Reported measurements

## MgO (Fm-3m, powder, B1 (NaCl-type) to B2 (CsCl-type), 300 K): B1-B2 transition, upper bound (first pressure at which B2 was observed)
Measured results
value: 562 GPa

## V2Zn2O7 (C2/c, powder): Bulk modulus K0 describing the fall of the unit-cell volume of alpha-Zn2V2O7 (C2/c) under hydrostatic pressure at room temperature; second-order Birch-Murnaghan fit (K0' fixed at 4, V0 = 581.4 A^3) to four pressure points below the transition near 0.7 GPa; uncertainty 9 GPa
Measured results
value: 58 GPa

## GaCuSe2 (I-42d): Pressure at which chalcopyrite (I-42d) CuGaSe2 transforms, in a first-order transition on compression, to the rock-salt structure with Cu and Ga disordered (not a cation-ordered tetragonal rock-salt cell)
Measured results
value: 14 GPa

## TlSe (I4/mcm): Pressure at which tetragonal TlSe (I4/mcm) undergoes a first-order transition to the cubic CsCl-type (Pm-3m) phase on compression; the CsCl type is the high-pressure form
Measured results
value: 21 GPa

## V (Im-3m, bcc to rhombohedral, 300 K): bcc (Im-3m) to rhombohedral (R-3m), lower bound of onset bracket 34 to 39 GPa
Measured results
value: 34 GPa

## Gd (P63/mmc, hcp to Sm type): hcp to Sm-type
Measured results
value: 1.5 GPa

## Al2W (P6422, powder): Pressure up to which WAl2 was seen to keep its hexagonal CrSi2-type structure on compression (a lower limit on its stability, not a transition pressure)
Measured results
value: 31.5 GPa

## InN (F-43m, powder): Zero-pressure bulk modulus of InN in the rocksalt structure, from its high-pressure equation of state (uncertainty 16 GPa); the value for the rocksalt phase itself, not a difference from zinc blende
Measured results
value: 170 GPa

## Bi2O3 (P21/c, powder): Pressure at which α-Bi2O3 is seen to have turned amorphous (Bragg peaks lost) on quasi-hydrostatic compression in argon at room temperature
Measured results
value: 22.2 GPa

## Mo (Im-3m, powder, 300 K): Isothermal bulk modulus K0 = -V dP/dV at zero pressure, from a third-order Birch-Murnaghan fit to the volume of bcc Mo compressed to 80 GPa at 300 K (fitted with K0' = 3.6; positive means the volume shrinks under pressure)
Measured results
value: 273 GPa

## CdIn2S4 (Fd-3m, cubic spinel, 300 K): onset of spinel to double-NaCl (LiTiO2-type) transition, from gap collapse on compression
Measured results
value: 10 GPa

## InSe (P-6m2, powder): Zero-pressure bulk modulus of the monoclinic (C2h, InS-like) phase of InSe, from one equation of state with B0' = 5.4 that also covers its continuous change to tetragonal at 19 GPa; the value of that phase itself, not a difference
Measured results
value: 44 GPa

## As (Cmce): Pressure at which metastable Cmce black arsenic begins to transform to R-3m grey arsenic on compression (complete above 5.37 GPa, and not reversed on release); an onset, not an equilibrium pressure
Measured results
value: 3.48 GPa

## Cs4PbCl6 (R-3c, trigonal phase I to orthorhombic phase II, 300 K): phase I (R-3c) to phase II (Cmce) on compression
Measured results
value: 3.4 GPa

## LaAlO3 (R-3c, rhombohedral perovskite to cubic perovskite): rhombohedral R-3c to cubic, second order, from vanishing superstructure intensity
Measured results
value: 14.8 GPa

## Te (P3221): Approximate pressure at which trigonal Te transforms, on compression at room temperature, to the metallic Te-II phase (reported variously as monoclinic or triclinic; its space group was not determined in this measurement)
Measured results
value: 4 GPa

## CePd2Si2 (I4/mmm, tetragonal ThCr2Si2 type, 0 K): antiferromagnetic to paramagnetic, Neel temperature extrapolated to zero
Measured results
value: 2.86 GPa

## SiC (F-43m, powder, zinc blende (B3, 3C) to rock salt (B1), 300 K): B3 to B1 transition at room temperature
Measured results
value: 66 GPa

## WC (P-6m2, powder): Incompressibility of the c axis under quasi-hydrostatic pressure, in the volume-like convention K_c = -(1/3) dP/dln(c) at zero pressure, from a Birch-Murnaghan fit to c(P) up to 59 GPa (positive: c shrinks under pressure)
Measured results
value: 456 GPa

## CuSbS2 (Pnma): Axial modulus of the b axis (3.80 A, in the (001) plane) under hydrostatic pressure up to 10.7 GPa, not biaxial strain. Second-order Birch-Murnaghan fit on the scale of a volume modulus (linear compressibility is 1/(3K)); positive means that b shortens under pressure
Measured results
value: 76 GPa

## Tc (P63/mmc): Pressure up to which technetium stays hcp on compression at room temperature; this is the highest pressure reached, with no transition seen, so it is a lower limit on the stability range
Measured results
value: 67 GPa

## SnO2 (Pa-3, powder): Isothermal bulk modulus K0 of pyrite-type (Pa-3) SnO2, extrapolated to zero pressure from cell volume against pressure up to 29 GPa, with fitted K' = 3.5 (uncertainty 28 GPa)
Measured results
value: 252 GPa

## SiO2 (P3221): Elastic constant C66 of SiO2 in the alpha-cristobalite (P41212) structure instead of quartz (P3221), at room temperature; the value itself, not a difference
Measured results
value: 25.7 GPa

## VO2 (P21/c, powder, monoclinic M1 to isostructural Mx, 300 K): M1 to Mx
Measured results
value: 12 GPa

## YbS (Fm-3m, rock salt, 295 K): semiconductor to metal transition, gap closing
Measured results
value: 8 GPa

## AgInTe2 (I-42d, powder): Approximate pressure at which chalcopyrite (I-42d) AgInTe2 transforms on compression to its six-fold coordinated, distorted rocksalt-type phase (non-cubic In site), marked by a jump of the 115In quadrupole frequency from about 90 to about 2400 kHz
Measured results
value: 3 GPa

## WTe2 (Pmn21, powder, orthorhombic Td to monoclinic 1T'): Td (Pmn21) to 1T' (P21/m), first appearance of 1T' signal on compression
Measured results
value: 4 GPa

## LiMnO2 (Pmmn, polycrystal, 1273 K): Lowest pressure tried (of 5, 8 and 12 GPa) at which orthorhombic Pmmn LiMnO2 had fully converted to the tetragonal gamma-LiFeO2-type phase (I41/amd) after 30 min at 1000 degC and quenching; at 5 GPa only 8.6 wt% was tetragonal. A high-temperature upper bound, seen in recovered samples, not a room-temperature transition pressure
Measured results
value: 8 GPa

## InAs (F-43m, powder): Pressure at which InAs transforms from zinc blende to the metallic rocksalt phase on increasing pressure (uncertainty 0.2 GPa)
Measured results
value: 7 GPa

## Os (P63/mmc, powder, 300 K): Zero-pressure isothermal bulk modulus K0 = -V dP/dV, from a third-order Birch-Murnaghan fit (K0' = 4.0) to the volume decrease under hydrostatic pressure up to 75 GPa at 300 K
Measured results
value: 411 GPa

## MnCl2 (R-3m): Pressure at which layered MnCl2 first leaves its ambient structure on compression, the first of three structural transitions seen by in situ X-ray diffraction up to 47.2 GPa (the abstract does not name the product phase)
Measured results
value: 4 GPa

## Fe3Sn2 (R-3m, 295 K): Approximate hydrostatic pressure at which the long and short Fe-Fe bonds in a kagome layer of Fe3Sn2 become equal at room temperature, so that the breathing distortion vanishes; it reverses at higher pressure, and the crystal stays R-3m to about 28 GPa in helium
Measured results
value: 15 GPa